Take the band gap of Sm4Se3O4 to be 1.9 eV. Consider samarium oxide, which has a band gap of 5.0 eV. Take the band gap of Sm2Mn3Sb4S12 to be about 1.5 eV. RbSmGeSe4 has a 2.2 eV band gap. The band gap of samarium metal (Sm) is 0 eV, as it is metallic. Samarium dititanate (Sm2Ti2O7) has a band gap of 3.5 eV.